Some typical values of the band gap are 3.79 eV for K0.8Ti1.73Li0.27O4, 0 eV for LiC12, 9.4 eV for LiCl and 3.8 eV for Rb2LiVO4.